Consider Ba2As1.25Sb0.75S5, which has a bandgap of 1.82 eV. For As0.72P0.28, the bandgap is approximately 0.17 eV. NbAs has no bandgap: it is a metal. For SrFe4As12, the bandgap is zero. La3AsS5Br2 exhibits a bandgap of 2.83 eV. InAs0.81P0.19 exhibits a bandgap of around 0.56 eV.